The band gap is 2.2 eV for mercury oxide (HgO) and 2.52 eV for Hg4BiS2Cl5.